The conduction band of thallium lead iodide lies 2.3 eV above its valence band. The band gap in CsAu(IO3)4 amounts to around 2.6 eV. Gallium iodate (Ga(IO3)3) is characterized by a band gap of 3.94 eV. The valence and conduction bands of CuTeI are separated by 1.4 eV.